Table 9. Band-gap energy of some solids
Material	$E_g$ (eV)
germanium phosphide (GeP)	0.9
bismuth orthogermanate	4.1